Some typical values of the forbidden gap are 0 eV for GaPt and 2.89 eV for Zn0.07Ga0.93N0.93O0.07.